formula	unit cell (experimental)
C4H6O4 (P21/c, 273 K)	a = 3.873 Å, b = 11.875 Å
YMgTl (P-62m)	a = 7.505 Å, c = 4.598 Å, 24.92 Å³ per atom
CeAs2Pd3 (C2/m)	18.14 Å³ per atom
SrAl2Ge2 (P-3m1, trigonal CaAl2Si2-type, 200 K)	a = 4.216 Å, c = 7.443 Å
H9C4NO2 (C2/c, 100 K)	8.67 Å³ per atom
RbMn6As7O24 (P21/m, 293 K)	13.27 Å³ per atom
C10H5Cl2NO2 (P-1, 173 K)	11.82 Å³ per atom
Zn2PHO5 (P21212)	a = 8.099 Å, b = 8.325 Å, c = 5.966 Å, 11.17 Å³ per atom
SrTlVO4 (P212121)	a = 5.846 Å, b = 7.572 Å, c = 10.012 Å, 15.83 Å³ per atom
Co1.5Fe0.5CrGa (F-43m, quaternary Heusler, LiMgPdSn type, 300 K)	a = 5.76 Å
B17H17S2 (P-1, 150 K)	9.84 Å³ per atom
Ba0.35Cs0.65Fe2Se3 (Cmcm, 300 K)	a = 9.474 Å, b = 11.841 Å, c = 5.658 Å